K2Sn2S5's bandgap is 2.36 eV.

Cs2SnBr4.25Cl1.75 (Eg = 3.33 eV) is a wide-gap material.